LaRuSn3 is a metallic conductor, and has no band gap.

Ca3Co4Sn13 is a metal, with no band gap.

Tritin tetranitride (E_g = 1.55 eV) is a semiconductor.

Another example is bismuth pyrostannate (Bi2Sn2O7), with a band gap of about 2.75 eV.

For NaSnAsS4, E_g = 2.17 eV.

Sn1.03Te is a narrow-gap material with a band gap of around 0.21 eV.